| Crystal | E_g (eV) |
|---|---|
| MgY2S4 | 2.38 |
| Mg3Sb1.5Bi0.5 | 0.28 |
| MgZn3Te4 | 2.4 |
| trimagnesium diarsenide | 2.6 |
| Mg3Sb1.1Bi0.9 | 0.24 |
| InMg3 | 0 |